Hg2Na is a metal (Eg = 0 eV). KHgSbSe3 exhibits a forbidden gap of approximately 1.85 eV. What is the forbidden gap of Hg3AsSe4Br? It is approximately 2.1 eV. Cu2HgSnSe4 has a forbidden gap of 0.17 eV.